The bandgap of ZrSnS3 is 1.16 eV. The bandgap of Li2ZrTeO6 (4.06 eV) is narrower than that of BaZr0.999Bi0.001O3 (4.9 eV). For CsZr0.5W1.5O6, the bandgap is around 3.5 eV. The valence and conduction bands of BaHf0.365Zr0.635S3 are separated by approximately 1.89 eV. Zr3N4 (I-43d) is a semiconductor with a bandgap of 1.6 eV.